| Crystal | Band gap (eV) |
|---|---|
| tricalcium dinitride | 1.55 |
| CaAs3 | 0.17 |
| dicalcium silicide (Ca2Si) | 0.9 |
| calcium manganese oxide (CaMnO3) | 1.55 |